Researchers measured Ni3Fe (Pm-3m) and found that its elastic constant C11 is 250.8 GPa.

Researchers measured Cr3Si (Pm-3n) and found that its elastic constant C11 is 416 GPa.

Researchers measured Bi12TiO20 (I23, 295 K) and found that its elastic constant C11 is 112 GPa.

Researchers measured Mn2Fe3 (Fm-3m, 293 K) and found that its elastic constant C11 is 170 GPa.

When NaF (Fm-3m, 4.2 K) is measured, the elastic constant C11 is 108.5 GPa.

When ZnWO4 (P2/c) is measured, the elastic constant C11 is 240.2 GPa.

Researchers measured Ca2MgSi2O7 (P-421m, 295 K) and found that its elastic constant C11 is 175 GPa.

When YbPO4 (I41/amd) is measured, the elastic constant C11 is 292 GPa.

Researchers measured Hf0.818Y0.182O1.909 (Fm-3m) and found that its elastic constant C11 is 382 GPa.

Researchers measured AlGa4As5 (F-43m) and found that its elastic constant C11 is 118.9 GPa.

When AlN (P63mc, 300 K) is measured, the elastic constant C11 is 410.5 GPa.

Researchers measured GdAl2 (Fd-3m, 4 K) and found that its elastic constant C11 is 169.3 GPa.